For Nb3Be, the band gap is zero.

The band gap of CsBe2BO3F2 is about 8.23 eV.

With a band gap of approximately 5.5 eV, beryllium sulphide (BeS) is an insulator.

FeBe2 is a metal, with no band gap.

For beryllium telluride, the band gap is approximately 2.8 eV.

For NH4Be2BO3F2, the band gap is 8.12 eV.